LaS0.813Se0.187F (Eg = 2.53 eV) is a semiconductor. LaMo₆S₈ has a band gap of 0 eV. It is a metal. La₂Rh₃Ge₅ is a metal, with no band gap. AlLa₃ has no band gap: it is a metal. LaCrSb₃ has a band gap of 0 eV. It is a metal. For LaPdSi₃, the band gap is zero.